Consider Cd0.99Be0.01Te, which has a bandgap of 1.53 eV. Cd0.95Be0.05Te has a bandgap of 1.64 eV. Beryllium aluminum silicate is an insulator. Its bandgap is approximately 8.9 eV. NpBe13 is a metal (E_g = 0 eV). The bandgap of Be5Os is 0 eV, as it is metallic. For beryllium monoxide (BeO), the bandgap is 10.6 eV.